LiAg₃(RuO₃)₂ is a narrow-gap material with a band gap of 0.1 eV. Lithium ditungstate (Li₂W₂O₇) has a band gap of around 4.03 eV. Li₂ZnSiS₄ is characterized by a band gap of about 3.9 eV. Lithium zinc phosphide has a 2.04 eV band gap. Hg₃Li is a metallic conductor, and has no band gap. Li₂Pt₃B is a metal (E_g = 0 eV). E_g(lithium iodide (LiI)) = 6.1 eV. E_g(LiBa₂GaS₄) = 3.54 eV. What is the band gap of LiH₃(SeO₃)₂? It is about 4.9 eV. LiNb0.11Ta0.89O3 possesses a band gap of 4.01 eV.